compound	value (measured) [GPa per GPa]
NiS (R3m): Slope of the bulk modulus with hydrostatic pressure, dK/dP, from a Birch-Murnaghan fit up to 34.7 GPa at room temperature; positive means the crystal stiffens under compression	5
ThO2 (Fm-3m): Pressure derivative of the bulk modulus at zero pressure, dB/dP (positive: stiffens under compression), fitted together with B0 = 198 GPa	4.6
ScAlO3 (Pnma, powder): Pressure derivative of the bulk modulus, dK/dP, of ScAlO3 perovskite under hydrostatic compression (not biaxial strain) up to 3 GPa at room temperature; positive means stiffening with pressure	3.8
ThO2 (Fm-3m, powder): Pressure derivative of the isothermal bulk modulus at zero pressure, dB/dP, at room temperature (positive: stiffens under compression), fitted together with B0 = 195.3 GPa to volumes measured up to 31 GPa	5.4